| Material | E_g (eV) |
|---|---|
| AgIn(WO4)2 | 3.12 |
| NdCuTeO | 2.26 |
| Ba3GeO | 0.58 |
| strontium pyrovanadate | 2.97 |
| Li2MnO3 | 2.17 |
| Sr0.98Ba0.02SnO3 | 3.97 |
| Zn3Ta2O8 | 4.5 |
| gadolinium orthoferrite (GdFeO3) | 2.21 |
| titanium(III) oxychloride | 1.8 |
| mercuric oxide (HgO) | 2.2 |